Na3Si17 is a metal ($E_g$ = 0 eV).

Mg2Ge0.4Si0.6 is a semiconductor. Its gap is 0.75 eV.

Silicon arsenide (SiAs) has a 1.45 eV gap.

Lutetium monosilicide (LuSi) has no gap: it is a metal.